Hf₃SeS₅ ($E_g$ = 1.73 eV) is a semiconductor. Pd₂HfIn has a band gap of 0 eV. It is a metal.